Ge5Ir3La2 has a band gap of 0 eV. It is a metal.

It takes 1.6 eV to lift an electron across the band gap of CsGeI3.

BaHgGeSe4 (E_g = 2.49 eV) is a semiconductor.

Ge2Y is a metal (E_g = 0 eV).